cesium titanium(IV) bromide (Cs2TiBr6)
Band gap: 1.8 eV

lithium bromide
Band gap: 7.6 eV

CuSe3Br
Band gap: 2.0 eV

CsSnBrCl2
Band gap: 2.42 eV

cadmium(II) bromide (CdBr2)
Band gap: 4.5 eV

Tl2TeBr6
Band gap: 2.06 eV